Experimental results

Q: What unit cell has been measured for Na2CaS2O8 (C2/c)?
A: 12.8 Å³ per atom.

Task: give the experimental result for UAl4 (Imma).
Answer: unit cell a = 4.41 Å, b = 6.27 Å, c = 13.71 Å